Table 5. Band gap of some solids
Material	E_g (eV)
tin dioxide (SnO2)	3.6
cadmium metastannate (CdSnO3)	3.0
Rb2Sn2S8	2.16
sodium orthothiostannate	3.25
SnS1.88Se0.12	2.01
Tl4Sn5S12	1.51
Na2BaSnS4	3.27
dicalcium stannate	5.05
La2Au3Sn6	0
Tl4SnSe4	1.5